Q: What unit cell has been measured for Fe2.7Ti0.3O4 (Fd-3m)?
A: a = 8.432 Å.

Q: What unit cell has been measured for Ce2CuSbS5 (Ima2, 200 K)?
A: a = 13.373 Å, b = 7.519 Å, c = 7.519 Å, 21.00 Å³ per atom.

Task: give the experimental result for C4H7O2N3 (P21/c, 97 K).
Answer: unit cell 8.77 Å³ per atom

Task: give the experimental result for BaY2O4 (Pnma, powder).
Answer: unit cell b = 3.45 Å

Task: give the experimental result for Ho2SbO2 (I4/mmm, 293 K).
Answer: unit cell c = 13.039 Å

Task: give the experimental result for TbMn6Sn6 (P6/mmm).
Answer: unit cell a = 5.531 Å, c = 9.016 Å

Task: give the experimental result for KH2N (P21/m).
Answer: unit cell a = 4.586 Å, b = 3.904 Å, c = 6.223 Å

Q: What unit cell has been measured for HoRh6Ge4 (P-6m2)?
A: c = 3.788 Å.

Q: What unit cell has been measured for Ir0.101Pt0.899 (Fm-3m)?
A: a = 3.919 Å.

Task: give the experimental result for BaTbFeCuO5 (P4mm).
Answer: unit cell a = 3.887 Å, c = 7.679 Å

Q: What unit cell has been measured for H2SO4 (C2/c, 113 K)?
A: a = 8.181 Å, b = 4.696 Å, c = 8.563 Å.

Task: give the experimental result for Ca3Co1.95Mn0.05O6 (R-3c).
Answer: unit cell a = 9.08 Å, c = 10.389 Å